Table 8. Band gap of some solids
Material	E_g (eV)
Na0.75Cu0.25In5S8	1.85
NaHfCuS₃	1.5
Ba₂Cd₂Cu₂S₅	2.21
TiS₃	1.07